Reported measurements

formula, source, value [meV per % strain]
"InSe (P-6m2, film, 5 layers): Decrease of the band gap (photoluminescence peak) of 5-layer InSe per 1% of biaxial tensile strain in the (0001) plane (positive means the gap narrows under tension; uncertainty 20 meV per %)", measured, 195